| Material | Band gap (eV) |
|---|---|
| In2FeS4 | 1.38 |
| In4Se3 | 0.65 |
| Al0.28In1.72Se3 | 2.0 |
| LiInS2 | 3.57 |
| Ba4In8Sb16 | 0.1 |
| CdIn2S4 | 2.28 |